Some typical values of the forbidden gap are 2.0 eV for MgGeP2, 2.15 eV for Na8Eu2(Ge2S6)2, 1.55 eV for Ag2In2GeSe6, 0.5 eV for ZrGeTe4, 2.32 eV for Ag2CdGeS4, 0 eV for GeZr3, 1.26 eV for Cu2GeS1.2Se1.8, 1.28 eV for Tl2HgGeSe4, 0 eV for UGe2 and 3.0 eV for K4GeP4S12.